Table 8. Bandgap of some solids
Material	E_g (eV)
diiron arsenide	0
Ca5As2(NH)2	2.01
molybdenum diarsenide	0
europium iron arsenide (EuFe2As2)	0
LaFe4As12	0
cobalt monoarsenide	0